Table 8. Band gap of some solids
Material	Eg (eV)
Ti0.875V0.125O2	2.59
Ti0.9532V0.0468O2	3.12